The band gap is 2.26 eV for zinc telluride, 0.21 eV for GeBi4Te7, 0.09 eV for Sb2Se1.5Te1.5, 2.0 eV for MnZnTe2, 0.3 eV for Bi2Te2Se and 0 eV for Sc6NiTe2.